Sb2Se1.5Te1.5's forbidden gap is around 0.09 eV. With a forbidden gap of 2.95 eV, Na2Te3Mo3O16 is a semiconductor.